For SrGa2O4, $E_g$ = 4.7 eV. The accepted value for the band gap of Cs2Ga2Se5 is approximately 2.08 eV. Mn2Ga2S5 has a band gap of approximately 1.58 eV. GaHf2 is a metallic conductor, and has no band gap.